Measured properties

formula & method & saturation moment per atom [μB] \\
\hline
CrNiP (Pnma, polycrystal, 4.2 K) & experiment & 0.272 \\
Co1.7Mn1.3Ga (F-43m, 5 K) & experiment & 0.8875 \\
Co3Sn1.6In0.4S2 (R-3m, 5 K) & experiment & 0.087 \\
GdNi2.4Co0.6 (R-3m, 2 K) & experiment & 1.542 \\
MnNi2Sn (Fm-3m) & experiment & 1.012 \\
YbGePt (Pnma, along b, 2 K) & experiment & 0.1833 \\
Co2TiGa (Fm-3m) & experiment & 0.1875 \\
EuIn2P2 (P63/mmc, hexagonal layered Zintl phase) & experiment & 1.408 \\
Fe0.6Ni0.4 (Fm-3m) & experiment & 1.78 \\
CrTe2 (P-3m1) & experiment & 0.5667 \\
TiCo2Sn (Fm-3m) & experiment & 0.5275 \\
EuAl2Ge2 (P-3m1, trigonal CaAl2Si2-type, 2 K) & experiment & 1.4 \\
Mn1.8Fe1.2Sn (P63/mmc, 5 K) & experiment & 1.097 \\
CrFeGeRh (Fm-3m, 3 K) & experiment & 0.725 \\
Sc0.9Nb0.1Fe2 (P63/mmc, 4 K) & experiment & 0.8133 \\
Co1.75FeTi0.25Al (Fm-3m, 10 K) & experiment & 0.9325 \\
SmPtZn (Pnma, orthorhombic TiNiSi-type) & experiment & 0.06667 \\
Fe0.772Mn0.228Al0.5B (Cmmm, 2 K) & experiment & 0.36 \\
UTeS (Pnma, 5 K) & experiment & 0.54 \\
KCeSe2 (R-3m, in the basal plane, 0.42 K) & experiment & 0.25 \\
VPt3 (I4/mmm, 4.2 K) & experiment & 0.025 \\
Fe2RuSi (Fm-3m, 5 K) & experiment & 1.218 \\
Fe1.8Co1.2Si (Fm-3m, 1.8 K) & experiment & 1.4 \\
BiMnO3 (C2/c, monoclinic distorted perovskite) & experiment & 0.784 \\
Co2MnAl (Fm-3m, polycrystal, 4.2 K) & experiment & 1.002 \\
MnAlCoNi (Pm-3m) & experiment & 1.225 \\
FeCo2Ge (Fm-3m, polycrystal, 5 K) & experiment & 1.42 \\
Ni2MnIn (Fm-3m, powder) & experiment & 1.1 \\
Co2MnSn (Fm-3m) & experiment & 1.27 \\
Fe1.5Mn0.5CrAl (Fm-3m, 2 K) & experiment & 0.2231 \\
SmOs4Sb12 (Im-3, filled skutterudite, LaFe4P12-type, 0 K) & experiment & 0.005118 \\
DyAl2 (Fd-3m, 2 K) & experiment & 3.317 \\